Ba₃GeO
Energy gap: 0.58 eV

cobalt(II) iodate
Energy gap: 3.7 eV

Ti0.997V0.003O2
Energy gap: 3.16 eV

Ti₄Ir₂O
Energy gap: 0 eV